formula & method & unit cell \\
\hline
PrNi5 (P6/mmm) & experiment & a = 4.971 Å, c = 3.972 Å, 14.17 Å³ per atom \\
Gd2BO3F3 (P21/c) & experiment & 11.89 Å³ per atom \\
C2H5O4N8 (P-1, 298 K) & experiment & 9.86 Å³ per atom \\
Ca2ScNbO6 (P21/c, powder) & experiment & a = 5.512 Å, b = 5.633 Å \\
Bi2Te2Se (R-3m) & experiment & c = 29.766 Å \\
YPtBi (F-43m, 250 K) & experiment & a = 6.652 Å \\
PrCoO3 (Pnma, powder, 295 K) & experiment & a = 5.337 Å, b = 7.571 Å, c = 5.371 Å \\
MnPtGe (P-62c, powder) & experiment & a = 6.929 Å \\
NaScO2 (Fm-3m) & experiment & a = 4.525 Å \\
Cs2H16Pb3C4I8N4 (Cmce, 293 K) & experiment & a = 19.623 Å, b = 14.09 Å, c = 10.995 Å, 20.54 Å³ per atom \\
YIn (Pm-3m) & experiment & a = 3.81 Å, 27.65 Å³ per atom \\
Cs3Mn2O4 (P21/c, 298 K) & experiment & 21.61 Å³ per atom \\